Energy gap
- neodymium orthochromite (NdCrO3): 3.1 eV
- NdCuO2: 3.14 eV